Another example is CrAg(PS3)2, with a forbidden gap of about 1.32 eV. The conduction band of Ag2BaSiSe4 lies 1.83 eV above its valence band. For AgInTe2, the forbidden gap is about 0.96 eV. Ag3CuS2 is a semiconductor whose forbidden gap is 1.05 eV. The valence and conduction bands of Ba3In2Ag2Se2O5 are separated by approximately 1.44 eV. Take the forbidden gap of Ag3AuSe2 to be around 0.9 eV.